Another example is Lu2Si2O7, with a band gap of 7.15 eV.

LuRh4B4 is a metal, with no band gap.

What is the band gap of Lu2CoGa8? It has none, as it is a metal.

The band gap in Lu0.5Yb0.5VO4 amounts to about 3.66 eV.

For Lu2SiO5, $E_g$ = 6.6 eV.

With a band gap of 1.1 eV, LuMnO3 is a semiconductor.

Os2Lu is a metal, with no band gap.

For Lu0.5Er0.5VO4, the band gap is approximately 3.68 eV.

The band gap of CoLu3 is 0 eV, as it is metallic.

LuC2 has a band gap of 0 eV. It is a metal.